Some typical values of the energy gap are 0 eV for B4Rh4Th, 0.43 eV for Th3P4, 2.22 eV for ThSO, 0 eV for Ni3Th7, 0.43 eV for Th3As4, 0 eV for ThC2, 0 eV for B2Ru3Th, 0 eV for ThPt2, 0 eV for ThSi2 and 0 eV for TiBe2.